The band gap of Fe3Sc2Si5 is 0 eV, as it is metallic. It takes 2.56 eV to lift an electron across the band gap of Ag2CdSiS4. It takes approximately 2.0 eV to lift an electron across the band gap of triboron silicide. The band gap of magnesium silicon nitride (MgSiN2) is approximately 5.6 eV.